| Crystal | $E_g$ (eV) |
|---|---|
| silicon arsenide | 1.45 |
| Na4MgSi2Se6 | 2.85 |
| Ir4Sc5Si10 | 0 |
| osmium disilicide | 1.4 |
| silicon phosphide (SiP) | 1.71 |
| titanium monosilicide | 0 |
| triboron silicide | 2.0 |
| Ag2CdSiS4 | 2.56 |
| manganese silicon nitride (MnSiN2) | 3.5 |
| KYbSiS4 | 2.34 |